NaTePO5
Forbidden gap: 3.83 eV

tricadmium diphosphide
Forbidden gap: 0.55 eV

Li3InP2
Forbidden gap: 1.99 eV

GaAs0.4P0.6
Forbidden gap: 2.1 eV

RbPAuSe3
Forbidden gap: 1.95 eV

Pb2VO2(SeO3)2Cl
Forbidden gap: 2.41 eV